RuTe2
Gap: 0.25 eV

GeTe
Gap: 0.7 eV

BiGaTeO6
Gap: 3.49 eV

Bi(SbTe2)3
Gap: 0.17 eV

K2Cd3Te4
Gap: 2.26 eV

Mo6Te8
Gap: 0 eV

Ag2Te
Gap: 0.06 eV

CrSiTe3
Gap: 0.4 eV

AuIn5Te8
Gap: 0.77 eV

AgBiTe2
Gap: 0.3 eV